ScPdGe
Gap: 0 eV

CsSn0.28Ge0.72Br3
Gap: 2.3 eV

RbSmGeSe₄
Gap: 2.2 eV

GeSe₂
Gap: 2.5 eV